| Crystal | Energy gap (eV) |
|---|---|
| CuTeBr | 1.4 |
| Cu0.635Ga0.62Ge0.375S2 | 2.29 |
| Cu2EuGeS4 | 2.32 |
| CeCu2Si2 | 0 |